CuNi(CN)4
Band gap: 2.7 eV

CuSCN
Band gap: 3.5 eV

C28H20F4N6
Band gap: 0.81 eV

Nb6C5
Band gap: 0 eV

Ti2SC
Band gap: 0 eV

NiC2(SN)2
Band gap: 2.5 eV

Ca2Os2O7
Band gap: 0.24 eV

CsCa2Nb3O10
Band gap: 3.65 eV

Ca2Sb2O7
Band gap: 4.02 eV

Ca0.95Mn0.05MoO4
Band gap: 3.76 eV